Table 6. Band gap of some solids
Material	E_g (eV)
Zr₅Sb₃	0
zirconium	0
BaHf0.54Zr0.46S3	1.94
zirconium orthosilicate (ZrSiO₄)	6.5
zirconium diselenide (ZrSe₂)	1.2
ZrV₂	0